U3Ni3Sb4 has a 0.27 eV gap. Consider Ba2AsSbSe5, which has a gap of 1.43 eV. For Cs3Bi0.96Sb1.04Br9, the gap is around 2.47 eV. The gap of Gd2InSbO7 is 2.9 eV.